| Material | Band gap (eV) |
|---|---|
| Cs4PbI6 | 3.38 |
| Pb0.97Sn0.03Se | 0.24 |